Reported measurements

Q: What unit cell has been measured for EuOF (Fm-3m, 298 K)?
A: a = 5.535 Å.

Task: give the experimental result for SmEuCuS3 (Pnma, powder).
Answer: unit cell a = 10.42 Å, b = 3.97 Å, c = 12.802 Å

Task: give the experimental result for CsSbClF3 (I-42m).
Answer: unit cell a = 9.94 Å, c = 11.61 Å, 23.90 Å³ per atom

Task: give the experimental result for LuFe1.8Ni0.2Si2 (I4/mmm).
Answer: unit cell a = 3.876 Å, c = 9.824 Å